The band gap is 0 eV for MoRuP, 1.3 eV for Mo₄Ru₂Se₈, 3.39 eV for MoH₂Te₂O₈ and 2.7 eV for Sr₂CaMoO₆.